| Crystal | Band gap (eV) |
|---|---|
| TmV2BiO8 | 2.61 |
| ZnTm2S4 | 3.6 |
| TmVO4 | 3.7 |
| UB2 | 0 |
| UPtGa5 | 0 |
| UBe13 | 0 |
| U3Bi4Ni3 | 0.1 |
| UIr3 | 0 |
| UPt2Sn | 0 |
| UCuSn | 0 |